Measured properties

[experimental] LaRhO3 (Pnma, powder): Sr fraction x on the La site at which bulk La1-xSrxRhO3 changes from orthorhombic to tetragonal as x rises: value = 0.4 Sr fraction x
[experimental] CaTiO3 (I4/mcm, 295 K): Approximate Sr fraction x in Ca1-xSrxTiO3 above which the room-temperature structure is tetragonal I4/mcm rather than orthorhombic: value = 0.67 Sr fraction x